Band gap
- NaLiZnS2: 3.41 eV
- CdLa2S4: 2.6 eV
- LiLa3SnS7: 2.4 eV
- HgEuSnS4: 2.14 eV
- RuS1.95: 1.36 eV
- Ho2S3: 2.58 eV